Reported measurements

## BiOBr0.875I0.125 (P4/nmm, diffuse-reflectance absorption edge)
Lab-measured results
band gap: 2.0 eV